For niobium dioxide (NbO₂), the band gap is about 0.88 eV.

Mn₄Ta₂O₉ exhibits a band gap of about 3.5 eV.